The forbidden gap is 0 eV for LaFe₂As₂, 0.06 eV for FeSi, 2.1 eV for FeVO₄ and 0 eV for Co₂FeGa.